Another example is samarium(II) telluride (SmTe), with a forbidden gap of approximately 0.63 eV.

Na₂Te₃Mo₃O₁₆ has a forbidden gap of 2.95 eV.

The forbidden gap of Ga2Se0.3Te2.7 is approximately 1.15 eV.

Lithium indium telluride (LiInTe₂) and Ca₂CdTeO₆ have forbidden gaps of 1.5 and 3.9 eV, respectively.

The accepted value for the forbidden gap of lanthanum(III) telluride (La₂Te₃) is approximately 1.4 eV.

GaSe0.7Te0.3 is a semiconductor with a forbidden gap of approximately 1.79 eV.

How wide is the forbidden gap in ditellurium bromide? It's 0.6 eV.

For zirconium tritelluride, the forbidden gap is zero.

For Sr₂CdTeO₆, E_g = 3.8 eV.